The bandgap in Sr₂CaWO₆ amounts to about 3.6 eV. The bandgap of dicalcium plumbide (Ca₂Pb) (0.46 eV) is narrower than that of CaCuO₂ (1.5 eV). Dicalcium silicide has a 0.9 eV bandgap.